Another example is PdSSe, with an energy gap of around 0.65 eV.

The valence and conduction bands of BaPd(SeO3)2 are separated by 2.15 eV.